Experimental results

Researchers measured TaPdTe5 (Cmcm, layered orthorhombic, calorimetric) and found that its Debye temperature is 161 K.

When Zr (P63/mmc, polycrystal, elastic) is measured, the Debye temperature is 280 K.

Researchers measured BaMn2Sb2 (I4/mmm, tetragonal ThCr2Si2-type, calorimetric) and found that its Debye temperature is 202 K.

Researchers measured Cs (Im-3m) and found that its Debye temperature is 38 K.